The band gap is 1.75 eV for NiOOH, 1.89 eV for La4Se3O4, 0.92 eV for Ba2TbBiO6, 4.81 eV for Sr4Ta2O9, 3.71 eV for BaBiClO2 and 2.96 eV for V2Zn3O8.